Some typical values of the forbidden gap are 0 eV for terbium dodecaboride (TbB12), 0.49 eV for PbTb2Te4, 1.62 eV for Cu3TbS3 and 4.0 eV for terbium tantalate.